| Material | Band-gap energy (eV) |
|---|---|
| Pb2GeS4 | 2.29 |
| CsPbBr2.1Cl0.9 | 2.47 |
| K2Pb3C3O9F2 | 4.32 |
| Cs4PbI6 | 3.38 |
| CsPb2Br5 | 3.4 |
| Ag5Pb2O6 | 0 |